formula	value (measured) [degrees]
Mn3Ge (P63/mmc, powder): Approximate angle of the Mn moments from the c axis under 2.25 GPa of hydrostatic pressure, below room temperature (90 degrees is the coplanar triangular antiferromagnet at ambient pressure, 0 is a ferromagnet along c)	50
TiO2 (P21/c, powder): Monoclinic angle beta of baddeleyite-type (P21/c) TiO2 with half of the Ti replaced at random by Hf, under a pressure of 8.65 GPa at room temperature (not a zero-pressure value)	98.2
TiO2 (C2/m, nanostructure): Monoclinic angle beta of TiO2(B) with 6% of Ti replaced by Zr, down from 106.353 degrees in the undoped sample	106.23